Table 5. Band gap of some solids
Material	E_g (eV)
NdPt3Si	0
LaPt3Si	0